Experimental results

formula	refractive index (measured)
AlHO2 (Cmc21, at 589 nm, greatest principal value)	1.661
AlCl3H12O6 (R-3c, powder, at 589 nm, along c)	1.506
WSe2 (P63/mmc, at 1550 nm, in the basal plane)	3.99
MgWO4 (P2/c, at 1064 nm, middle principal value)	2.016
WS2 (P63/mmc, at 1550 nm, layered, uniaxial, along c)	2.44
Al0.363Ga0.637N (P63mc, at 632.8 nm, along c)	2.286
TiCl3 (P63/mcm, film, at 700 nm)	1.85
BaSi2O5 (Pnma, at 589 nm, least principal value)	1.597
SiC (P63mc, along c)	2.6161
C2H6 (P21/c, film, at 670 nm, 60 K)	1.496
Li2SO5H2 (P21, powder, at 589 nm, middle principal value)	1.477
MgAl2O4 (Fd-3m, powder, at 589 nm)	1.712
Mg(OH)2 (P-3m1, at 514.5 nm, brucite (CdI2-type, trigonal), along c)	1.59
Al2O3 (R-3c, film, along c)	1.739
GaN (P63mc, film, at 1064 nm, wurtzite (hexagonal), in the basal plane)	2.304
Sr2SiO4 (P21/c, at 589 nm, greatest principal value)	1.756
Al1.08Ga0.92O3 (R-3c, along c)	1.814
NaNO2 (Imm2, along c)	1.4125
Al0.097Ga0.903As (F-43m, at 1550 nm, zinc blende, 293 K)	3.343
KTa0.65Nb0.35O3 (Pm-3m, at 633 nm)	2.2688
AlPO4 (P3121, at 2000 nm, in the basal plane)	1.5034
HCN (Imm2, film, at 670 nm, 120 K)	1.428
MgH2SO5 (C2/c, at 589 nm, least principal value)	1.52
Ca2ZnSi2O7 (P-421m, at 589 nm, along c)	1.657